How wide is the band gap in TaIrSn? It's approximately 2.4 eV. The accepted value for the band gap of K3AgSn3Se8 is 1.8 eV.